Cu2Ga2.4ZnS5.6 is a semiconductor with a gap of about 2.3 eV. Cs2SnS14 exhibits a gap of 2.44 eV. Going from PbS0.5Se0.5 to CuSnCrS4, the gap rises from 0.33 eV to 0.9 eV. The gap in boron monosulfide amounts to about 3.1 eV. The valence and conduction bands of Cu2BaSnSeS3 are separated by around 1.8 eV.